Another example is MnCr2O4, with a band gap of approximately 2.5 eV.

The conduction band of LuMnO3 lies about 1.1 eV above its valence band.